Forbidden gap
- Ar: 14.2 eV
- Pb14As6S23: 1.38 eV
- ScAs: 0 eV
- Ga2.25As0.75Se2.25: 1.7 eV
- Fe2As: 0 eV
- BaZn2As2: 0.23 eV
- PdPAs: 0.45 eV
- As: 0.3 eV
- AgAsSe2: 0.9 eV
- InAs0.66P0.34: 0.7 eV